TlBiP₂S₆'s energy gap is 1.81 eV.

The accepted value for the energy gap of BiSeBr is 1.5 eV.

EuFBiS₂ has an energy gap of 0 eV. It is a metal.

Bi₂GaNbO₇ exhibits an energy gap of 2.75 eV.